Table 2. Energy gap of some solids
Material	$E_g$ (eV)
Rb2TiCu2S4	2.19
Bi2Ti2O7	3.0
Bi6Fe2Ti3O18	2.5
TiB	0
CsLa2Ti2NbO10	3.85
Ti3GeC2	0